For Tl₄PbTe₃, the bandgap is 0.19 eV.

For Pb₅Sb₄S₁₁, $E_g$ = 1.32 eV.

Pb₇S₂Br₁₀ is a semiconductor whose bandgap is 2.0 eV.

Pb0.97Ge0.03Se ($E_g$ = 0.25 eV) is a narrow-gap material.